Going from Li₂CoSn₃S₈ to SbSBr, the gap rises from 1.36 eV to 2.22 eV. The conduction band of PdS₂ lies around 0.7 eV above its valence band. Nd₄(GeS₄)₃ is characterized by a gap of about 2.62 eV. KSbP₂S₆ is known to have a gap of 2.9 eV. The gap in In₂FeS₄ amounts to 1.38 eV. Consider SnS0.4Se1.6, which has a gap of 1.41 eV. Cu₃YS₃ is known to have a gap of around 1.78 eV. Sr₂ZnCu₂(SO)₂ has a wider gap (2.7 eV) than Na₈Eu₂(Ge₂S₆)₂ (2.15 eV).